The band gap is 2.72 eV for CsPbBr1.5Cl1.5 and 4.3 eV for PbSeO4.